For RhTa, the bandgap is zero. The conduction band of Sr4Ta2O9 lies 4.81 eV above its valence band. SrB6 possesses a bandgap of around 1.0 eV. SrNi5As3 is a metal, with no bandgap. The bandgap of SrNi2P2 is 0 eV, as it is metallic. The bandgap of BaSrZnWO6 is about 3.5 eV. SrC6 has no bandgap: it is a metal. The bandgap in SrCrO4 amounts to 2.44 eV. For SrZnGeS4, $E_g$ = 3.63 eV. With a bandgap of approximately 2.7 eV, Sr2MgMoO6 is a semiconductor.